Some typical values of the forbidden gap are 1.56 eV for Lu2NiMnO6, 0 eV for In2Mo15Se19, 1.64 eV for Mo6S3Br6 and 0 eV for Mo3C2.